Some typical values of the band gap are 1.35 eV for In₂Se₃ (R3m), 0.57 eV for In₃GaAs₄, 0.72 eV for Hg₃In₂Te₆, 2.19 eV for Ga0.8In1.2Se3, 0.9 eV for Cu0.68Ag0.3InTe2 and 4.36 eV for Ga1.8In0.2O3.